IrSi3As3
Band gap: 1.2 eV

Sr3Ir4Sn13
Band gap: 0 eV